For CsPbBr0.9Cl2.1, $E_g$ = 2.72 eV.

The gap of CsBa₂Nb₃O₁₀ is about 3.25 eV.

CsZnHoTe₃ is known to have a gap of about 2.12 eV.

With a gap of 2.2 eV, CsCuS₆ is a semiconductor.